The accepted value for the band gap of copper(II) selenite (CuSeO3) is 3.9 eV.

Another example is SnS1.74Se0.26, with a band gap of approximately 1.92 eV.

The band gap is 2.09 eV in Cs6Sn2Se4(PSe5)2, against 1.87 eV in SnS1.7Se0.3.